Laboratory data

## Na3Ca3AlP4 (P63mc, 200 K)
Measured results
unit cell: a = 9.165 Å, c = 7.027 Å, 23.24 Å³ per atom

## Rh3Sn2S2 (R-3m, 293 K)
Measured results
unit cell: c = 13.298 Å

## H6C5S4Br5 (P-1, 150 K)
Measured results
unit cell: 18.07 Å³ per atom

## Cu2CdSnSe4 (I-42m, powder, 295 K)
Measured results
unit cell: a = 5.825 Å, c = 11.389 Å